PbSnS2 is characterized by an energy gap of approximately 1.05 eV.

Cu0.59Ga0.575Ge0.42S2 possesses an energy gap of around 2.41 eV.

KAgTeS3 is a semiconductor with an energy gap of 2.4 eV.

MnSb2S4 is a semiconductor with an energy gap of approximately 1.0 eV.